LaRhSn
Forbidden gap: 0 eV

LaTmS₃
Forbidden gap: 1.6 eV

LaIn₄Au₂
Forbidden gap: 0 eV

LaIr₂Si₂
Forbidden gap: 0 eV